The band gap of K(NiSe)2 is 0 eV, as it is metallic.

TiNi2Sn is a metallic conductor, and has no band gap.

FeNiSb6 is a narrow-gap material. Its band gap is 0.16 eV.

The valence and conduction bands of CsNiI3 are separated by approximately 1.47 eV.

Lanthanum pentanickel is a metal, with no band gap.

Take the band gap of cesium nickel trichloride (CsNiCl3) to be 3.51 eV.